SrCdGeS4
Forbidden gap: 2.6 eV

Ba2As2S4.8Se0.2
Forbidden gap: 1.92 eV

Na8Sn2(Ge2S6)2
Forbidden gap: 2.06 eV

Rb2Au2Cd2S4
Forbidden gap: 2.81 eV